Zr5Sn3
Band gap: 0 eV

ZrAs
Band gap: 0 eV

Zr5Pt3
Band gap: 0 eV

BaZr0.8Sn0.2O3
Band gap: 4.5 eV

Zr
Band gap: 0 eV

CsZr0.5W1.5O6
Band gap: 3.5 eV

Li0.02Mg0.99Zr0.99N2
Band gap: 2.0 eV

ZrB
Band gap: 0 eV

SnZrSe3
Band gap: 1.07 eV

BaZr0.84Fe0.16O3
Band gap: 3.0 eV